Table 8. Bandgap of some solids
Material	Eg (eV)
CsZnErSe3	2.63
SeTh	0
Pb2V2Se2O11	2.39
trinickel tetraselenide (Ni3Se4)	0